The bandgap is 3.49 eV in scandium vanadate (ScVO4), against 2.95 eV in silver aluminium oxide (AgAlO2).

Bismuth tantalate exhibits a bandgap of 2.7 eV.

Sr(SbO3)2 is characterized by a bandgap of approximately 5.0 eV.